Measured properties

- Cs4PbI6 (R-3c, powder, 298.15 K): heat capacity (experimental) 272.9 J/(mol K)
- ZnWO4 (P2/c, 301 K): heat capacity (experimental) 109.9 J/(mol K)
- Tb3Al1.5Ga3.5O12 (Ia-3d, 298 K): heat capacity (experimental) 362.2 J/(mol K)
- FeCl3 (R-3, powder, 298.15 K): heat capacity (experimental) 96.96 J/(mol K)
- CrSb2 (Pnnm, 298.15 K): heat capacity (experimental) 82.26 J/(mol K)
- Sc (P63/mmc, 298.15 K): heat capacity (experimental) 25.5 J/(mol K)
- LiF (Fm-3m, 298.15 K): heat capacity (experimental) 41.6 J/(mol K)
- PbMoO4 (I41/a, 298.15 K): heat capacity (experimental) 119 J/(mol K)
- MgH8SO8 (P21/c, powder, 298.15 K): heat capacity (experimental) 260.1 J/(mol K)
- TiB2 (P6/mmm, polycrystal, 293 K): heat capacity (experimental) 42.87 J/(mol K)
- BaMoO4 (I41/a, 298.15 K): heat capacity (experimental) 118.4 J/(mol K)
- Pb3O4 (P42/mbc, 298.15 K): heat capacity (experimental) 146.9 J/(mol K)
- Pr (P63/mmc, 298.15 K): heat capacity (experimental) 27.2 J/(mol K)
- Sc2O3 (Ia-3, 298.15 K): heat capacity (experimental) 94.2 J/(mol K)
- KBrO4 (Pnma, 298.15 K): heat capacity (experimental) 120.2 J/(mol K)